Co2Ge
Band gap: 0 eV

Cu2.07Zn1.06Ge0.86Si0.10Se4
Band gap: 1.36 eV

GeS0.63Se0.37
Band gap: 1.42 eV

Li2GeO3
Band gap: 6.0 eV

Li2EuGeS4
Band gap: 2.54 eV

Cu0.59Ga0.575Ge0.42S2
Band gap: 2.41 eV